Some typical values of the band gap are 3.29 eV for HoCrO3, 1.65 eV for Cu3HoS3, 1.35 eV for HoMnO3, 5.3 eV for Ho2O3, 0 eV for Ho, 0 eV for HoB6, 2.6 eV for CsAu(IO3)4, 1.11 eV for Rb2Au2I6, 1.74 eV for Cd2P3I and 1.4 eV for CuTeI.